CoU6
Energy gap: 0 eV

UPd2Al3
Energy gap: 0 eV

U2RhIn8
Energy gap: 0 eV

USn3
Energy gap: 0 eV

UNi2Ga
Energy gap: 0 eV

UB4
Energy gap: 0 eV

UIn3
Energy gap: 0 eV

UPb3
Energy gap: 0 eV

UNiGa
Energy gap: 0 eV

UCo2
Energy gap: 0 eV